Laboratory data

| composition | unit cell, measured |
|---|---|
| TbMg2 (P63/mmc) | a = 6.09 Å, c = 9.81 Å, 26.26 Å³ per atom |
| La2RhIn8 (P4/mmm, powder) | a = 4.691 Å, c = 12.3 Å |
| CePtMg (P-62m) | a = 7.55 Å, c = 4.138 Å |
| Er2Be2SiO7 (P-421m, powder, 295 K) | a = 7.259 Å |
| H13PbC6Br4N3 (P21/c, 293 K) | 13.27 Å³ per atom |
| CuH5C3NClO (C2/c, 100 K) | 11.85 Å³ per atom |
| Ce2PdIn8 (P4/mmm, powder) | a = 4.695 Å, c = 12.21 Å |
| KInSn2S6 (R-3m, layered SnS2-derived, trigonal, hexagonal setting, 293 K) | c = 23.466 Å |
| CsAlF4 (P-62m) | a = 9.5 Å, c = 3.713 Å, 16.12 Å³ per atom |
| C7H5Br2O2Re (P21/m, 296 K) | 14.30 Å³ per atom |
| C6H6O7 (P212121, 292 K) | a = 6.266 Å, b = 8.659 Å, c = 13.504 Å, 9.64 Å³ per atom |
| Ge0.961Sn0.039 (Fd-3m, 29 nm, 295 K) | a = 5.689 Å |
| Li0.5La0.5TiO3 (R-3c, powder, rhombohedral perovskite, hexagonal setting) | a = 5.471 Å, c = 13.404 Å |
| H3C2OF2 (P21/c, 200 K) | 9.04 Å³ per atom |
| Rb2UPt3S6 (Fmmm, 100 K) | a = 9.755 Å, b = 14.229 Å, c = 16.897 Å, 24.43 Å³ per atom |
| K2Zr3OF12 (R-3m) | a = 7.689 Å, c = 28.87 Å, 13.69 Å³ per atom |
| Li2H6PtO6 (P-3) | a = 5.341 Å |
| H8PdC6N4Cl2 (P-1, 100 K) | 11.53 Å³ per atom |
| Sb4Cl2O5 (P21/c, 293 K) | a = 6.244 Å, b = 5.114 Å, c = 13.55 Å |
| H3C3N (Pbca, 293 K) | a = 6.043 Å, b = 13.386 Å, c = 14.359 Å, 10.37 Å³ per atom |
| YInAu2 (Fm-3m) | a = 6.905 Å, 20.58 Å³ per atom |
| MoB2 (R-3m, powder) | a = 3.012 Å, c = 20.94 Å |
| K2Pb3C3O9F2 (P63/mmc, 293 K) | a = 5.299 Å, c = 23.233 Å, 14.87 Å³ per atom |
| SmMn2Ge1.8Si0.2 (I4/mmm) | a = 4.052 Å, c = 10.844 Å |
| LuAu (Pm-3m) | a = 3.495 Å, 21.35 Å³ per atom |
| DyTiFe11 (I4/mmm, 2 K) | a = 8.483 Å, c = 4.768 Å |
| Ba2ZnMoO6 (Fm-3m) | a = 8.103 Å |
| Gd10Co3In10 (Pbam, powder) | a = 25.602 Å, b = 24.099 Å, c = 3.627 Å |
| TlHg(NO2)3 (R3, powder) | a = 7.73 Å |
| Ba2V2ZnO8 (P21/c) | 15.12 Å³ per atom |
| Sn0.99Sb0.01O2 (P42/mnm, doped, cassiterite (rutile)) | c = 3.195 Å |
| MgNi2Sb (Fm-3m) | a = 6.05 Å, 13.84 Å³ per atom |